Band gap
- Mg(ScS₂)₂: 3.0 eV
- Mg(SbO₃)₂: 4.05 eV